For K2CsSb, the band gap is 1.0 eV. Take the band gap of CsMgI3 to be about 4.8 eV. The band gap in CsH3(SeO3)2 amounts to 4.77 eV. The band gap in CsTe2O6 amounts to 1.36 eV.